K4Ce2Ta10O30
Band-gap energy: 2.3 eV

CeCo9Si4
Band-gap energy: 0 eV

Ce3In
Band-gap energy: 0 eV

cerium orthoniobate
Band-gap energy: 3.25 eV